Take the bandgap of YMoB4 to be 0.28 eV. What is the bandgap of YSi? It has none, as it is a metal. The accepted value for the bandgap of Xe is 9.3 eV. The conduction band of Zn0.4Mg0.6WO4 lies 4.76 eV above its valence band.